## SrLa2Al2O7 (I4/mmm, polycrystal, 88.1% dense)
Experimental results
mean speed of sound: 4.623 km/s

## Bi2Te3 (R-3m, powder, 20 K)
Experimental results
mean speed of sound: 1.75 km/s

## MgSiN2 (Pna21, polycrystal)
Experimental results
mean speed of sound: 6.65 km/s

## SrSi2 (P4332, polycrystal)
Experimental results
mean speed of sound: 3.62 km/s

## SnO2 (P42/mnm)
Experimental results
mean speed of sound: 4.252 km/s

## Cu2.94Ag0.06SbSe4 (I-42m, 95.7% dense, 295 K)
Experimental results
mean speed of sound: 2.201 km/s

## Zr0.88NiBi (F-43m, ceramic, cubic half-Heusler with random Zr vacancies)
Experimental results
mean speed of sound: 2.5 km/s

## Hf3Fe(CuS4)2 (Fd-3m, 298 K)
Experimental results
mean speed of sound: 2.493 km/s

## PbTe (Fm-3m, polycrystal)
Experimental results
mean speed of sound: 1.87 km/s

## SrNd2Al2O7 (I4/mmm, polycrystal, 99% dense)
Experimental results
mean speed of sound: 4.631 km/s

## Ag8GeS6 (Pna21, polycrystal, 300 K)
Experimental results
mean speed of sound: 1.602 km/s

## CoCu2SnS3Se (I-42m, 97% dense, 295 K)
Experimental results
mean speed of sound: 2.512 km/s

## Cu2Ga0.05Ge0.95Se3 (Imm2, 295 K)
Experimental results
mean speed of sound: 2.31 km/s

## SrGd2Al2O7 (I4/mmm, polycrystal, 95.5% dense)
Experimental results
mean speed of sound: 4.596 km/s

## Ca3Cr2Si3O12 (Ia-3d)
Experimental results
mean speed of sound: 5.44 km/s

## La2Zr2O7 (Fd-3m, polycrystal, 98.75% dense)
Experimental results
mean speed of sound: 4.126 km/s